| Compound | Energy gap (eV) |
|---|---|
| CuGaSnSe4 | 1.42 |
| BaHgSnS4 | 2.77 |
| Sn2P2Se6 | 1.73 |
| Tl0.8In0.8Sn0.2Se2 | 1.79 |
| Ti(SnO2)2 | 1.5 |
| Cu2HgSnSe4 | 0.17 |